LaVO4 (P21/c, monazite) by measurement -> highest zone-centre phonon 881 cm⁻¹
ZrGeO4 (I41/a, powder) by measurement -> highest zone-centre phonon 802 cm⁻¹
CrPbO4 (P21/c, 295 K) by measurement -> highest zone-centre phonon 879 cm⁻¹
MgGeO3 (R-3, powder, 293 K) by measurement -> highest zone-centre phonon 719 cm⁻¹